BaZnBi2 is a metal (Eg = 0 eV).

K2Mg0.5Zn2.5Se4 has a forbidden gap of 3.06 eV.

Zn is a metallic conductor, and has no forbidden gap.

For CsZnGdTe3, the forbidden gap is approximately 2.12 eV.

What is the forbidden gap of ZnSnP2 (chalcopyrite)? It is 1.66 eV.

For ZnGa2Se4, the forbidden gap is around 2.2 eV.